The valence and conduction bands of SrTaO2N are separated by 2.1 eV.

ScV0.3P0.7O4 possesses a band gap of 3.94 eV.

Be2SiO4 has a wider band gap (8.5 eV) than Sr2Ti0.6Mn0.4O4 (1.8 eV).